Table 2. Energy gap of some solids
Material	E_g (eV)
Pb0.94Ge0.06Se	0.28
Li4GeS4	4.13
Ca3Ir4Ge13	0
Tl2GeTe5	0.17
MnGe	0
CuSm3GeS7	2.29